The band gap of RuGe is 0.15 eV. Ru2YZn20 has no band gap: it is a metal. What is the band gap of RuO2? It has none, as it is a metal. E_g(RuSi) = 0.26 eV. What is the band gap of URh2Ge2? It has none, as it is a metal. Rh3Te4 is a metal, with no band gap. YRh4B4 has a band gap of 0 eV. It is a metal. B4Rh4Tm is a metal, with no band gap. RhTeCl exhibits a band gap of approximately 0.7 eV. LaRh5 has a band gap of 0 eV. It is a metal.